Band-gap energy
- Cs₂PtCl₆: 2.16 eV
- Pu₂C₃: 0 eV
- PuAl₂: 0 eV
- Pu: 0 eV
- Pu₃S₄: 0.5 eV
- PuS: 0.24 eV
- PuPd₃: 0 eV
- PuB₂C: 0 eV
- PuC: 0 eV
- PuRh₂: 0 eV